The bandgap is 3.38 eV in silver orthomolybdate, against 0.81 eV in Ag₂SnSe₃. Take the bandgap of silver orthoarsenate (Ag₃AsO₄) to be about 1.55 eV. AgCd₂GaSe₄'s bandgap is approximately 1.7 eV. Silver chromite's bandgap is 1.68 eV. Ce(AgGe)₂ has no bandgap: it is a metal. AgTe₃ is metallic, so its bandgap is 0 eV. AgPbSbS₃ has a bandgap of 1.5 eV. The bandgap in Ag₂SrSiS₄ amounts to 2.08 eV. Ag₂S (monoclinic) is a semiconductor whose bandgap is approximately 1.0 eV.